Ge10Rh4Y5 is a metallic conductor, and has no band gap.

What is the band gap of ErAgGe? It has none, as it is a metal.